Laboratory data

[experimental] SrIr2 (Fd-3m, polycrystal, McMillan): electron–phonon coupling constant = 0.77